Cs2In2Cl6 is a semiconductor whose forbidden gap is about 3.0 eV.

BaIn2Se4 is known to have a forbidden gap of about 2.62 eV.

Another example is Ba2BiInSe5, with a forbidden gap of around 1.4 eV.

The forbidden gap of CeInPt4 is 0 eV, as it is metallic.

Hg3In2Te6 has a forbidden gap of approximately 0.72 eV.

The conduction band of Ba2YInSe5 lies 2.31 eV above its valence band.